Experimental results

LiTaO3 (R3c, 296 K) by measurement -> elastic constant C13 83 GPa
In4Se3 (Pnnm) by measurement -> elastic constant C13 22 GPa